{"formula": "GdMn5CrSn6 (P6/mmm, 4.2 K)", "source": "experimental", "saturation moment per atom [μB]": 0.3615}
{"formula": "MnFeB2 (Pnma)", "source": "experimental", "saturation moment per atom [μB]": 0.6816}